Band gap
- PbTb₂Te₄: 0.49 eV
- Cu₃TbS₃: 1.62 eV
- RbTb₂CuSe₄: 1.62 eV
- Tb: 0 eV
- Bi2Te1.5S1.5: 0.2 eV
- CsZnPrTe₃: 2.12 eV
- Mn(BiTe₂)₂: 0.17 eV
- Ba₃Zn₆(TeO₆)(Si₂O₇)₂: 4.4 eV
- Zn₂Te₃O₈: 3.75 eV
- Ga2Se1.2Te1.8: 1.3 eV